How wide is the band gap in Cu₂CdSnSe₄? It's about 0.94 eV. CdIn₂Se₄ (α) is a semiconductor whose band gap is 1.51 eV. With a band gap of 2.25 eV, EuCdGeSe₄ is a semiconductor. Cd₄SiSe₆ is a semiconductor with a band gap of about 1.95 eV. The band gap in Cd₂GeO₄ amounts to 3.15 eV. CeCd₃P₃ has a 0.75 eV band gap. The conduction band of CdP₄ lies approximately 1.0 eV above its valence band. Zn0.97Cd0.03Se possesses a band gap of approximately 2.66 eV. Eu(CdP)₂ ($E_g$ = 1.23 eV) is a semiconductor. The band gap of Ag₂CdGeS₄ is 2.32 eV.